{"formula": "SrTiO3 (Pm-3m): Ferroelectric Curie temperature (permittivity peak) of SrTiO3 with 25% of the Sr replaced by Ba", "source": "measured", "value [degrees C]": -143}
{"formula": "TePb (Fm-3m): Approximate top of the miscibility gap of PbTe1-xSex (consolute temperature): below it the rock-salt solid solution unmixes into Te-rich and Se-rich phases", "source": "measured", "value [degrees C]": 350}
{"formula": "NaNbO3 (R3c, powder): Temperature at which the ferroelectric rhombohedral (R3c) phase of NaNbO3 with 12% of Na replaced by Li is about half converted to the polar orthorhombic (P21ma) phase on heating (91% R3c at 50 C, 53% at 100 C, none at 150 C)", "source": "measured", "value [degrees C]": 100}